What is the energy gap of Hf0.3Ti0.7Se2? It is approximately 0.1 eV. Sr2TiO3F2's energy gap is about 3.36 eV. Rb1.54Cu0.77Ti7.23O16 is a semiconductor. Its energy gap is approximately 2.35 eV. What is the energy gap of lithium hexatitanate (Li2Ti6O13)? It is 3.52 eV. Tetratitanium heptaoxide ($E_g$ = 0.25 eV) is a narrow-gap material. For TiNi2Al, the energy gap is zero.